{"formula": "Mn3As2H24S8N12 (P2/c, 293 K)", "source": "measured", "unit cell": "11.4 Å³ per atom"}
{"formula": "IrC5O2N4H6Cl (P21/c, 123 K)", "source": "measured", "unit cell": "12.8 Å³ per atom"}
{"formula": "Ru2B3 (P63/mmc, powder)", "source": "measured", "unit cell": "a = 2.9 Å, c = 12.82 Å"}
{"formula": "KC3O5N5H2 (P21/c, 173 K)", "source": "measured", "unit cell": "11.5 Å³ per atom"}
{"formula": "SrAg2Ge2 (I4/mmm)", "source": "measured", "unit cell": "a = 4.45 Å, c = 10.85 Å"}
{"formula": "SnSb2Te4 (R-3m, powder)", "source": "measured", "unit cell": "a = 4.3 Å, c = 41.43 Å"}
{"formula": "UNi2Si2 (I4/mmm)", "source": "measured", "unit cell": "c = 9.52 Å"}
{"formula": "LaB2Rh3 (P6/mmm)", "source": "measured", "unit cell": "a = 5.48 Å, c = 3.14 Å, 13.6 Å³ per atom"}
{"formula": "AsS (P21/c, 293 K)", "source": "measured", "unit cell": "25.0 Å³ per atom"}
{"formula": "BPb2O3F (P63/m, 296 K)", "source": "measured", "unit cell": "a = 7.25 Å, c = 14.55 Å, 15.8 Å³ per atom"}
{"formula": "DyTiSi (P4/nmm, powder)", "source": "measured", "unit cell": "c = 7.54 Å"}
{"formula": "C5H3NO2S (P21/c, 293 K)", "source": "measured", "unit cell": "11.8 Å³ per atom"}
{"formula": "Re0.5Os0.5 (P63/mmc)", "source": "measured", "unit cell": "a = 2.75 Å, c = 4.37 Å"}
{"formula": "GdCo3B2 (P6/mmm)", "source": "measured", "unit cell": "a = 5.07 Å, c = 3.04 Å, 11.3 Å³ per atom"}
{"formula": "HCl (Fm-3m)", "source": "measured", "unit cell": "a = 5.46 Å, 20.3 Å³ per atom"}
{"formula": "TiPH9C2N2O5 (P21/c, 293 K)", "source": "measured", "unit cell": "8.3 Å³ per atom"}